Table 8. Energy gap of some solids
Material	Eg (eV)
FeC2(SN)2	3.2
SrTiN2	1.63
Sr2Si5N8	4.68
manganese(II) carbodiimide	3.4